The conduction band of NaVO3 lies around 3.1 eV above its valence band.

NaSb and NaSnAsS4 have band gaps of 0.82 and 2.17 eV, respectively.

Hg4Na has a band gap of 0 eV. It is a metal.

The valence and conduction bands of NaRhO2 are separated by 1.8 eV.

Na0.5Bi2.5Nb2O9 is a wide-gap material whose band gap is 3.46 eV.

The band gap of Na2In2GeS6 (3.17 eV) is narrower than that of AgCNO (4.0 eV).

Li3GaN2 is a wide-gap material with a band gap of around 4.15 eV.

Ca2InN has no band gap: it is a metal.